What is the band gap of Ta5Si3? It has none, as it is a metal. What is the band gap of ZrSiS? It has none, as it is a metal. Cu1.92Zn0.98Ge0.18Si0.85Se4 has a band gap of approximately 1.95 eV. SrAlSi is metallic, so its band gap is 0 eV. CeRuSi3 is a metal, with no band gap. What is the band gap of K2SiF6? It is 9.6 eV.